The band gap is 1.4 eV for Pb₇Sb₈S₁₉, 1.39 eV for Pb₁₀Ag₃Sb₁₁S₂₈, 1.6 eV for aluminium antimonide (AlSb), 1.72 eV for Sr₂Sb₂Se₃O₂, 0 eV for YbFe₄Sb₁₂, 2.07 eV for La₄InSbS₉, 0 eV for Gd₄Sb₃, 0.23 eV for Ga0.2In0.8Sb, 1.9 eV for ZrIrSb and 1.2 eV for OsSbS.